Mn₂V₂O₇ (Eg = 1.75 eV) is a semiconductor.

Bi0.5Y0.5VO4 has a 2.7 eV band gap.

Pb₂NbO₂(SeO₃)₂Cl is a wide-gap material. Its band gap is 3.67 eV.

How wide is the band gap in PbVO₂(SeO₃)F? It's 2.69 eV.

What is the band gap of YTiO₃? It is about 1.0 eV.

Li₃VO₄ has a band gap of 3.87 eV.

Mg₂SiO₄ is known to have a band gap of 8.7 eV.

Y₂SiO₅ has a band gap of about 6.69 eV.

Take the band gap of Ag₂O to be about 1.2 eV.

Take the band gap of Sr₂Ta₂O₇ to be approximately 4.6 eV.